{"formula": "Mn1.6Fe1.4Sn (P63/mmc, 5 K)", "source": "experimental", "saturation moment per atom [μB]": 1.3}
{"formula": "NdN (Fm-3m, film, 94.5 nm, 10 K)", "source": "experimental", "saturation moment per atom [μB]": 1.2}
{"formula": "Be2Fe (P63/mmc)", "source": "experimental", "saturation moment per atom [μB]": 0.65}
{"formula": "UPS (P4/nmm, 5 K)", "source": "experimental", "saturation moment per atom [μB]": 0.35}
{"formula": "CeNi1.712As2 (I4/mmm, along c, 2 K)", "source": "experimental", "saturation moment per atom [μB]": 0.29}
{"formula": "CeCuSn (P63/mmc, 5 K)", "source": "experimental", "saturation moment per atom [μB]": 0.33}
{"formula": "EuSe (Fm-3m, powder, 0 K)", "source": "experimental", "saturation moment per atom [μB]": 3.4}
{"formula": "GdNi5 (P6/mmm, polycrystal, 4.2 K)", "source": "experimental", "saturation moment per atom [μB]": 1.1}
{"formula": "Zn0.92Pb0.07Cr2Se4 (Fd-3m, doped, spinel, 2 K)", "source": "experimental", "saturation moment per atom [μB]": 0.85}
{"formula": "KCoAsO4 (R-3, powder, 2 K)", "source": "experimental", "saturation moment per atom [μB]": 0.31}
{"formula": "HoAl2 (Fd-3m, 4 K)", "source": "experimental", "saturation moment per atom [μB]": 3}
{"formula": "EuAuAs (P63/mmc, along c, 1.7 K)", "source": "experimental", "saturation moment per atom [μB]": 2.5}
{"formula": "CrTe (P63/mmc, 10 K)", "source": "experimental", "saturation moment per atom [μB]": 1.1}
{"formula": "Er0.8Y0.2Co10Mo2 (I4/mmm, 4.2 K)", "source": "experimental", "saturation moment per atom [μB]": 0.11}
{"formula": "Co1.9MnGa1.1 (Fm-3m, 5 K)", "source": "experimental", "saturation moment per atom [μB]": 0.89}
{"formula": "CaIrO3 (Cmcm, polycrystal, 5 K)", "source": "experimental", "saturation moment per atom [μB]": 0.008}